- BeAu (P213, by electrical resistivity, on a polycrystal): superconducting temperature (lab-measured) 3.2 K
- BiAu2 (Fd-3m, roughly, by resistivity and heat capacity, on a single crystal): superconducting temperature (lab-measured) 1.7 K
- SrPd2Ge2 (I4/mmm): superconducting temperature (lab-measured) 3.04 K
- ZrRuP (P-62m, the onset, at 1% of the transition, by ac magnetic susceptibility, on an arc-melted and annealed polycrystal): superconducting temperature (lab-measured) 13.02 K
- TlBi2 (P6/mmm, by resistivity, magnetisation and heat capacity, on a polycrystal): superconducting temperature (lab-measured) 6.2 K
- LaAg (Pm-3m, roughly, by resistivity and heat capacity, on an arc-melted sample): superconducting temperature (lab-measured) 1 K
- YRh3B (Pm-3m): superconducting temperature (lab-measured) 0.76 K
- Th7Fe3 (P63mc, by heat capacity, on a polycrystal): superconducting temperature (lab-measured) 1.98 K